| Crystal | Gap (eV) |
|---|---|
| LiAlB14 | 1.82 |
| AlNiU | 0 |
| aluminum arsenide (AlAs) | 2.16 |
| CeRhAl4Si2 | 0 |
| NbNi2Al | 0 |
| lithium calcium hexafluoroaluminate | 12.65 |
| GdAB (GdAl3(BO3)4) | 7.08 |
| lithium aluminum nitride (Li3AlN2) | 4.4 |
| zinc aluminum sulfide | 3.42 |
| TiNi2Al | 0 |